- Ba2N (R-3m, 293 K): resistivity (lab-measured) 160 μΩ cm
- LiFeP (P4/nmm, in the basal plane, 300 K): resistivity (lab-measured) 310 μΩ cm